{"formula": "N2H9CuC5O5 (P-1, 120 K)", "source": "measured", "unit cell": "9.18 Å³ per atom"}
{"formula": "BaAl2Ge2 (Pnma)", "source": "measured", "unit cell": "a = 10.21 Å, b = 4.276 Å, c = 10.987 Å, 23.98 Å³ per atom"}
{"formula": "UGa3 (Pm-3m, AuCu3-type cubic)", "source": "measured", "unit cell": "a = 4.26 Å"}
{"formula": "Eu0.6Ba0.4Cd2As2 (P-3m1, trigonal, CaAl2Si2-type, 300 K)", "source": "measured", "unit cell": "a = 4.475 Å, c = 7.511 Å"}
{"formula": "CsAg3S2 (C2/m)", "source": "measured", "unit cell": "24.09 Å³ per atom"}
{"formula": "Na2AuAs (Cmcm)", "source": "measured", "unit cell": "a = 8.871 Å"}
{"formula": "Sc3Re2Si3 (C2)", "source": "measured", "unit cell": "18.20 Å³ per atom"}
{"formula": "LaRu2As2 (I4/mmm, polycrystal)", "source": "measured", "unit cell": "a = 4.183 Å, c = 10.59 Å"}